| Crystal | Band gap (eV) |
|---|---|
| Cs3Bi1.34Sb0.66Br9 | 2.49 |
| CsInTe2 | 2.16 |